- BaFe2OSe2 (Pmmn, orthorhombic layered oxychalcogenide, calorimetric): Debye temperature (lab-measured) 239 K
- NaF (Fm-3m, from elastic constants at 4.2 K): Debye temperature (lab-measured) 492 K
- Na1.01Al0.98Si0.99Ga0.014 (P4/nmm, calorimetric): Debye temperature (lab-measured) 385 K
- V0.7Nb0.3 (Im-3m, calorimetric): Debye temperature (lab-measured) 326 K